CuTaN2
Band gap: 1.5 eV

La3TaO7
Band gap: 4.6 eV

MnTa3S6
Band gap: 0 eV

Ba5Ta4O15
Band gap: 3.9 eV

Ta3Rh
Band gap: 0 eV

RhTa
Band gap: 0 eV